| Crystal | Band gap (eV) |
|---|---|
| LaZnAsO | 1.5 |
| BaLa₂ZnO₅ | 4.7 |
| La0.75Y0.25 | 0 |
| La₂O₂SO₄ | 5.3 |